CrSi2 and HoCrO3 have band gaps of 0.35 and 3.29 eV, respectively. Bi2CrO6 has a 2.05 eV band gap. BaCrO4 exhibits a band gap of approximately 2.63 eV. CrAsRh has no band gap: it is a metal. YCr6Ge6 is a metal (Eg = 0 eV). The accepted value for the band gap of CoCr2O4 is 2.5 eV. The band gap in Sb1.97Cr0.03Te3 amounts to approximately 0.17 eV. CrVO4's band gap is around 2.6 eV. LaCrGe3 is a metallic conductor, and has no band gap.